LiLu(MoO₄)₂ has a 3.58 eV gap.

SrLiAl₃N₄ ($E_g$ = 4.7 eV) is a wide-gap material.

With a gap of 2.4 eV, LiLa₃SnS₇ is a semiconductor.

$E_g$(lithium zinc nitride (LiZnN)) = 1.98 eV.

The gap in Li₃CuO₃ amounts to 0.88 eV.

The accepted value for the gap of Li₂BaSnS₄ is 3.07 eV.